Values from experiment

## LaNi2PGe (I4/mmm, calorimetric)
Measured results
Debye temperature: 369 K

## Pt (Fm-3m)
Measured results
Debye temperature: 237 K